It takes 1.46 eV to lift an electron across the band gap of KCu3S2. KH3(SeO3)2 has a 4.88 eV band gap. K(NiSe)2 has no band gap: it is a metal. KTiNbO5 is known to have a band gap of 3.6 eV. The conduction band of KCl lies 8.5 eV above its valence band. The valence and conduction bands of K2Au2SnS4 are separated by about 2.78 eV.